V5O9 is a narrow-gap material whose band gap is 0.2 eV. Li3CuO3 is a semiconductor whose band gap is 0.88 eV. The conduction band of BiCuSO lies 1.07 eV above its valence band. Sr2ZnGe2OS6 exhibits a band gap of 3.3 eV. PbO2 is a semiconductor with a band gap of approximately 1.7 eV. The band gap in LaLuO3 amounts to around 5.6 eV. La2Sn2O7 has a wider band gap (4.5 eV) than Y2NiMnO6 (1.68 eV). NaBrO3 is a wide-gap material. Its band gap is 4.85 eV. Ti0.99Cu0.01O2 is known to have a band gap of around 3.08 eV.